Bandgap
- CuTe₂: 0 eV
- Cu₂Ga₄Te₇: 1.04 eV